Band gap
- Ba2In2O5: 2.94 eV
- Cu2OSeO3: 2.5 eV
- Bi12TiO20: 3.1 eV
- CeVO4: 1.8 eV